Gd₃Ga₅O₁₂ is an insulator with an energy gap of approximately 5.7 eV. The energy gap of CsZnGdTe₃ (2.12 eV) is narrower than that of GdBrH₂ (2.66 eV). Gd₂Cl₃ is a semiconductor with an energy gap of 0.85 eV. GdNbO₄ ($E_g$ = 4.93 eV) is a wide-gap material. GdMo₆S₈ is a metallic conductor, and has no energy gap.